| Crystal | Band gap (eV) |
|---|---|
| La3SnGa5O14 | 4.6 |
| Ba3LaNb3O12 | 4.07 |